praseodymium chromite (PrCrO3)
Band gap: 3.2 eV

PrTi2Al20
Band gap: 0 eV

PrNi5
Band gap: 0 eV

Lu0.5Pr0.5VO4
Band gap: 3.21 eV

PrB2Rh2C
Band gap: 0 eV

PrAu2Si2
Band gap: 0 eV

Pr3IrO7
Band gap: 0.5 eV

PrMnO3
Band gap: 1.0 eV

praseodymium sesquioxide (Pr2O3)
Band gap: 3.8 eV

PrOs4As12
Band gap: 0 eV